It takes 1.4 eV to lift an electron across the band gap of CsSnI2Br.

$E_g$(indium(I) bromide) = 2.13 eV.